Measured properties

## KTaO3 (Pm-3m): Hydrostatic electrostriction coefficient Qh = Q11 + 2 Q12 of cubic KTaO3, equal to the slope of the inverse static dielectric susceptibility with hydrostatic pressure divided by 2 eps0, (1/(2 eps0)) d(1/chi)/dp. Positive means that compression lowers the permittivity. Experimental value quoted from the review of Li et al. (2014); temperature not stated
Experimental results
value: 0.052 m^4/C^2